The energy gap is 1.2 eV for Cu3BiS3, 0.37 eV for Nb3Br8, 1.65 eV for TiOBr and 7.3 eV for CsBr.